| Crystal | Gap (eV) |
|---|---|
| LaIrAs | 0 |
| Mg10Ir19B16 | 0 |
| In3Ir | 0 |
| Ir3Si5 | 1.2 |